Another example is IrSb2, with a band gap of approximately 0.98 eV.

ZnSb has a 0.56 eV band gap.